The band gap is 1.28 eV for ZnCr2Se4, 0 eV for Cr3B4, 0.35 eV for chromium disilicide, 3.29 eV for thulium chromite, 2.0 eV for CrPS4 (C2) and 2.39 eV for La2CrO6.